Some typical values of the band-gap energy are 2.24 eV for GaS0.37Se0.63, 0.5 eV for LaBiSSeO, 2.4 eV for K2Hg3Sn2S8, 1.51 eV for ScTlS2, 3.33 eV for CsBa2GeS4Cl, 2.21 eV for K3Ta2S11, 1.5 eV for NaHfCuS3, 0.6 eV for AgSb0.3Bi2.7S5, 1.96 eV for hafnium(IV) sulfide and 0 eV for MnNb3S6.